LaNiSn is a metallic conductor, and has no band gap.

La2IOs2 is a metal (Eg = 0 eV).